Li0.6Ag0.4GaS2 has a bandgap of 3.4 eV. The bandgap of Li2PdO3 is 2.29 eV. Li2IrO3 has a 0.34 eV bandgap. The bandgap of LiGa2Ir is 0 eV, as it is metallic.